The band gap is 4.9 eV for BaZr0.9999Bi0.0001O3 and 0.9 eV for BaBiSe₃.